composition, source, longitudinal speed of sound [km/s]
Mn1.071Ag0.02Zn0.009Te (P63/mmc), lab-measured, 3.792
"Ti3SiC2 (P63/mmc, at room temperature, by resonant ultrasound spectroscopy, on a polycrystal)", lab-measured, 9.19
"NaBr (Fm-3m, at 298 K)", lab-measured, 3.28
"Cu2CoSnS4 (I-42m, ceramic, 97% dense, stannite, 300 K)", lab-measured, 4.398